Experiment gives Fe3.3Ge (P63/mmc, 5 K) a saturation moment per atom of 1.562 μB.
Experiments find that YCo4Si (P6/mmm, powder, hexagonal CaCu5-type, 5 K) has a saturation moment per atom of 0.4483 μB.